URu₂Al₁₀
Band gap: 0 eV

RuS1.92
Band gap: 1.29 eV

TiSiRu₂
Band gap: 0.24 eV

Cr₅Ru₃
Band gap: 0 eV

Si₄P₄Ru
Band gap: 1.9 eV

RuO₂
Band gap: 0 eV